Laboratory data

[lab-measured] LaFeAsO (P4/nmm, powder, tetragonal ZrCuSiAs-type, 300 K): unit cell = a = 4.037 Å
[lab-measured] Tm2CoMnO6 (P21/c, powder, 295 K): unit cell = a = 5.19 Å, b = 5.552 Å
[lab-measured] Yb2Pb (Pnma): unit cell = a = 7.478 Å, b = 5.225 Å, c = 9.549 Å, 31.09 Å³ per atom
[lab-measured] C8H12ClCu (P-1, 173 K): unit cell = 9.85 Å³ per atom
[lab-measured] FeSbO2F2 (C2/c, 293 K): unit cell = 13.15 Å³ per atom
[lab-measured] La3In (Pm-3m, powder, cubic Cu3Au type): unit cell = a = 5.079 Å
[lab-measured] Ge0.93Sn0.07 (Fd-3m, 28 nm, 295 K): unit cell = a = 5.72 Å
[lab-measured] SrPrFeRuO6 (Pnma, 300 K): unit cell = c = 5.548 Å
[lab-measured] NdOs4Sb12 (Im-3): unit cell = a = 9.299 Å
[lab-measured] H4C2NO (Pbca, 113 K): unit cell = a = 6.671 Å, b = 9.316 Å, c = 8.714 Å, 8.46 Å³ per atom
[lab-measured] W10O29 (P2/m): unit cell = 13.67 Å³ per atom
[lab-measured] C3H6O4N (P21/c, 300 K): unit cell = 9.42 Å³ per atom
[lab-measured] K2Sn2Hg3S8 (Aea2, 293 K): unit cell = a = 19.563 Å, b = 9.853 Å, c = 8.467 Å, 27.20 Å³ per atom
[lab-measured] Mg2.985Ag0.015Sb2 (P-3m1, 300 K): unit cell = a = 4.564 Å, c = 7.236 Å
[lab-measured] NdGa2 (P6/mmm): unit cell = a = 4.283 Å, c = 4.284 Å, 22.69 Å³ per atom
[lab-measured] CoSb3 (Im-3, powder, skutterudite (CoAs3 type)): unit cell = a = 9.037 Å
[lab-measured] K2PH3O5 (P21/c): unit cell = 12.65 Å³ per atom
[lab-measured] Sr2CaLaMn2Ru2O12 (Pnma, 295 K): unit cell = a = 5.506 Å, b = 7.784 Å, c = 5.521 Å
[lab-measured] Ba2Bi2Se3O2 (P21/c, powder, 295 K): unit cell = a = 9.82 Å, b = 4.19 Å, c = 13.904 Å
[lab-measured] RbCdCl3 (Pnma): unit cell = a = 9.01 Å, b = 4.01 Å, c = 14.93 Å, 26.97 Å³ per atom
[lab-measured] ScCoGe (Pnma, powder): unit cell = c = 7.078 Å
[lab-measured] NaB5H10O13 (C2/c): unit cell = 9.88 Å³ per atom
[lab-measured] Ba2NdMoO6 (Fm-3m): unit cell = a = 8.518 Å, 15.45 Å³ per atom
[lab-measured] EuCuSeO (P4/nmm): unit cell = a = 3.936 Å, c = 8.716 Å